composition, source, value [K]
"In2FeS4 (Fd-3m, 14 K): Temperature of the antiferromagnetic-like transition (about 14 K, below which the magnetisation falls on cooling) in a 1 T field, for spinel FeIn2S3.6Se0.4, that is FeIn2S4 with 10% of its S replaced by Se; the temperature itself, not a shift", measured, 14
"AlVFe2 (Fm-3m, powder): Chemical order-disorder temperature of Fe2VAl on heating from ordered L21 to partly disordered B2, above which V and Al are mixed over each other's sites (V-on-Al and Al-on-V antisites). It is a transition temperature, not a single defect's formation energy", measured, 1390
"Ca(FeAs)2 (I4/mmm): Approximate antiferromagnetic (spin-density-wave) ordering temperature of CaFe2-xNixAs2 with x = 0.053 (2.65% of Fe replaced by Ni); 172 K when undoped, and no magnetic order at x = 0.060", measured, 80
"TiAu (Pmma, polycrystal): Antiferromagnetic Néel temperature at its maximum against pressure, under 5.8 GPa of quasi-hydrostatic pressure (33.1 K at 2.2 GPa in the same sample)", measured, 35.2
"Mn5Si3 (P63/mcm, polycrystal): Temperature of the lower magnetic transition, within the antiferromagnetic state, in Mn2Fe3Si3, with 60% of Mn replaced by Fe (62 K without Fe)", measured, 53
"Fe5SiB2 (I4/mcm): Curie temperature (ferromagnetic order) of Fe5Si1-xGexB2, unchanged as Ge replaces Si up to the solubility limit near x = 0.15", measured, 790
"Cr2S3 (R-3, powder): Magnetic ordering (Néel) temperature, below which a weak spontaneous magnetisation appears (nearly compensated ferrimagnetic order), of Cr-rich (sulfur-deficient) Cr2S2.92, equivalent to about 0.055 excess Cr per Cr2S3 formula unit; the temperature itself, not a shift", measured, 118
Cr3Te4 (C2/m): Curie temperature of the ferromagnetic order in the majority (76% by volume) monoclinic domains of a Cr2.90Te4 crystal, measured, 321